The energy gap is 3.9 eV for Sr2YNbO6, 0 eV for Re2Y, 2.6 eV for YFeO3, 3.5 eV for Y2Mo4O15, 0 eV for Y2O2Bi and 2.88 eV for Y3GaS6.